The forbidden gap is 3.69 eV for NaEr(MoO4)2, 1.3 eV for CeErS3, 1.94 eV for Er2Ti2S2O5 and 0 eV for ErAgGe.